Measured properties

## EuMg0.987Tl1.013 (Pnma)
Measured results
unit cell: a = 8.06 Å, b = 4.93 Å, c = 8.74 Å

## CuH14C6N4O12 (P-1, 148 K)
Measured results
unit cell: 9.1 Å³ per atom

## MnO (P63mc)
Measured results
unit cell: a = 3.37 Å, c = 5.39 Å, 13.3 Å³ per atom

## AgF2 (Pbca)
Measured results
unit cell: a = 5.1 Å, b = 5.57 Å, c = 5.83 Å, 13.8 Å³ per atom

## ErFe10V2 (I4/mmm)
Measured results
unit cell: a = 8.45 Å, c = 4.75 Å

## HfV2Ga4 (I4/mmm)
Measured results
unit cell: a = 6.43 Å, c = 5.19 Å

## CaAg0.76Zn0.24 (Cmcm)
Measured results
unit cell: a = 4.09 Å, b = 11.44 Å, c = 4.61 Å

## GdAg (Pm-3m)
Measured results
unit cell: a = 3.65 Å, 24.4 Å³ per atom

## CuC4O8N10H12 (P21/c, 296 K)
Measured results
unit cell: 9.4 Å³ per atom

## C36H30N4 (P-1, 296 K)
Measured results
unit cell: a = 6.99 Å, b = 9.67 Å, c = 10.91 Å

## LiTaSiO5 (P21/c)
Measured results
unit cell: 11.9 Å³ per atom

## Na2BiAu (Cmcm)
Measured results
unit cell: b = 7.7 Å

## Ce2Ga12Cu (P4/nbm, 298 K)
Measured results
unit cell: a = 6.11 Å, c = 15.38 Å, 19.1 Å³ per atom

## CdH12C6S2N4Cl2 (P21/c, 293 K)
Measured results
unit cell: 11.8 Å³ per atom

## ReAgH8C2N2O4 (P-1, 100 K)
Measured results
unit cell: 10.5 Å³ per atom

## MnP4 (P-1)
Measured results
unit cell: 14.6 Å³ per atom

## SrSe (Fm-3m)
Measured results
unit cell: a = 6.23 Å, 30.2 Å³ per atom

## UCu2(PO5)2 (C2/m)
Measured results
unit cell: a = 14.04 Å, b = 5.76 Å, c = 5.03 Å

## Zn0.96Na0.04O (P63mc, film)
Measured results
unit cell: a = 3.24 Å, c = 5.19 Å

## EuOF (Pnma)
Measured results
unit cell: a = 6.2 Å, b = 3.74 Å, c = 6.87 Å

## CaZn2Sb2 (P-3m1)
Measured results
unit cell: c = 7.46 Å

## Sr3MgPtO6 (R-3c, 293 K)
Measured results
unit cell: a = 9.64 Å, c = 11.11 Å, 13.6 Å³ per atom

## C6H5F3MoO3 (C2/c, 123 K)
Measured results
unit cell: a = 20.59 Å, b = 6.93 Å, c = 12.39 Å

## Na10CaSn12 (I-43m, 293 K)
Measured results
unit cell: a = 11.18 Å, 30.4 Å³ per atom